Table 3. Energy gap of some solids
Material	E_g (eV)
Tl2Ge2S5	2.6
CeCrGe3	0
cadmium thiogermanate (Cd4GeS6)	2.52
Na2In2GeS6	3.17